Table 3. Band gap of some solids
Material	Eg (eV)
SbNbO4	3.1
KH3(SeO3)2	4.88
BiFeWO6	2.35
LiMn2O4	1.2
SrAl12O19	7.6
LiCoPO4	4.6